FeGa2.724Al0.276
Energy gap: 0.42 eV

CoAl
Energy gap: 0 eV